Cd₃P₂ is characterized by a band gap of about 0.55 eV.

Sn₃PO₄F₃ possesses a band gap of approximately 4.31 eV.